Experimental results

composition, source, band gap [eV]
"Gd3Ga5O12 (Ia-3d, spectroscopic ellipsometry and transmittance)", measured, 5.66
"Ag3SI (Im-3m, photothermal deflection spectroscopy)", measured, 0.88
"LaSeF (P63/mmc, powder, diffuse reflectance)", measured, 2.81
"Ga2Se0.6Te2.4 (F-43m, optical absorption edge)", measured, 1.2